Eg(Cs2Ga2Se5) = 2.08 eV. Caesium bismuthide is known to have a band gap of around 0.5 eV. The band gap in CsSnBrCl2 amounts to about 2.42 eV. Take the band gap of Cs2SnCl2.68Br3.32 to be about 3.55 eV.